| Crystal | Band gap (eV) |
|---|---|
| Tl3SbS3 | 1.8 |
| Y3GaS6 | 2.88 |
| Li2SnS3 | 2.38 |
| Mg2SnS4 | 2.05 |